Band gap
- LaMgZn2: 0 eV
- Mg2CoH5: 2.0 eV
- Cs2MgGe3Se8: 2.04 eV
- MgSiAs2: 1.83 eV